The forbidden gap of Ba(CuSe)2 (1.63 eV) is narrower than that of Ba2Cd(BO2)6 (4.59 eV).

The forbidden gap of BaAlGe is 0 eV, as it is metallic.

Ba3In2Ag2Se2O5 is a semiconductor. Its forbidden gap is approximately 1.44 eV.

BaBiClO2 has a forbidden gap of 3.71 eV.

BaCo2Al9 is a metal, with no forbidden gap.

Ba2CdTeO6's forbidden gap is approximately 3.3 eV.

ThNi2B2C is a metal (E_g = 0 eV).

Hafnium monoboride is a metal, with no forbidden gap.

For cobalt monoboride, the forbidden gap is zero.